Li₂ZnSnSe₄
Bandgap: 2.0 eV

lithium chloride (LiCl)
Bandgap: 9.4 eV

Li₂TeS₃
Bandgap: 1.95 eV

lithium zinc phosphide (LiZnP)
Bandgap: 2.04 eV

Li₂SrSiS₄
Bandgap: 3.94 eV

lithium metaniobate (LiNbO₃)
Bandgap: 4.0 eV